The valence and conduction bands of RuS2 are separated by about 1.3 eV.

The band gap of SrRu4Sb12 is 0 eV, as it is metallic.

How wide is the band gap in Li2RuO3? It's approximately 0.11 eV.

The band gap of LuB2Ru3 is 0 eV, as it is metallic.

For ScRuSi, the band gap is zero.

The band gap of Mo3Ru is 0 eV, as it is metallic.